Y4Ti(SeO)4 ($E_g$ = 0.32 eV) is a narrow-gap material.

For LiCu3TiS4, $E_g$ = 2.23 eV.